Experimental results

| composition | value [1e-22 cm4/dyn2], experimental |
|---|---|
| KF (Fm-3m): Decrease of the isothermal volume compressibility of rock-salt KF per unit of applied hydrostatic pressure, at 1 bar, where the compressibility is 3.31e-12 cm2/dyn (a magnitude: the crystal stiffens under pressure) | 0.66 |